formula, source, Vickers hardness [GPa]
"VCrNbMoTaB5 (Cmcm, 99.4% dense, load 0.98 N)", measured, 34
"TiO2 (Pbca, load 0.98 N)", measured, 9.4
ScAl3 (Pm-3m), measured, 1.1
CrB2 (P6/mmm), measured, 16
"UO2 (Fm-3m, polycrystal, 96.55% dense, load 9.807 N, 295 K)", measured, 6.5
"Fe2MoB4 (Immm, polycrystal, load 0.98 N)", measured, 20
"Pt0.848Ir0.152 (Fm-3m, load 9.81 N)", measured, 1.6
"ZnCO3 (R-3c, load 0.98 N)", measured, 4.4
"PuNi2 (Fd-3m, polycrystal, load 0.245 N)", measured, 6.2
"Ag2Se0.8S0.2 (P212121, load 2.94 N)", measured, 0.61
Ta0.9854Re0.0146 (Im-3m), measured, 1.4
"Pt0.909Rh0.091 (Fm-3m, load 9.81 N)", measured, 0.77
"TaWC2 (Fm-3m, 99.9% dense)", measured, 16
"BiF3 (Fm-3m, load 0.98 N)", measured, 1.3
"ZrSiO4 (I41/amd, polycrystal, 97.4% dense)", measured, 17
"Nb0.99Mo0.01 (Im-3m, load 9.81 N, 300 K)", measured, 0.97
"Y2O3 (Ia-3, polycrystal, 99.99% dense, load 3 N)", measured, 8.8
"HgPt2Se3 (P-3m1, load 0.098 N)", measured, 1.7
YRh3B0.75C0.25 (Pm-3m), measured, 6.4
"Nb0.9947Rh0.0053 (Im-3m, load 9.81 N, 300 K)", measured, 1
Cu2FeSnS4 (I-42m), measured, 2.4